Experimental results

compound	formation enthalpy (lab-measured) [kJ/mol]
NaNO3 (R-3c, 298.15 K)	-467.9
Cu2S (P21/c, 298 K)	-81
TiAl0.4Zn2.6 (Pm-3m, 300 K)	-108
Co2TiAl (Fm-3m, powder, 298 K)	-220